The band gap of KAg2PS4 is 2.92 eV.

NaInS0.5Se1.5 is a semiconductor. Its band gap is approximately 2.48 eV.